Reported measurements

## Sm (R-3m, film): Expansion of the in-plane interatomic distance in the topmost layer of an Sm(0001) film relative to the bulk (positive = larger), from the 5×5 surface reconstruction seen at low temperature
Lab-measured results
value: 25 %

## VO2 (P42/mnm, powder, 293 K): Change in the rutile c lattice constant of V1-xRuxO2 at room temperature as Ru on the V site rises from x = 0.03 to x = 0.15, relative to V0.97Ru0.03O2 (negative means c shrinks)
Lab-measured results
value: -0.1 %

## MnPSe3 (R-3): Approximate abrupt loss of cell volume (positive = shrinkage) when MnPSe3 is compressed at room temperature through its high-spin to low-spin, semiconductor-to-metal transition; one rounded figure (about 20%) is given for both MnPS3 and MnPSe3
Lab-measured results
value: 20 %

## Ca3NbAl3(SiO7)2 (P321): Relative increase in the piezoelectric stress constant e11 near room temperature on going from the all-gallium end member Ca3NbGa3Si2O14 to Ca3Nb(Ga0.75Al0.25)3Si2O14, that is, as the Ga fraction on the Al/Ga site falls from 1 to 0.75 (positive means larger in the Al-containing crystal)
Lab-measured results
value: 7.2 %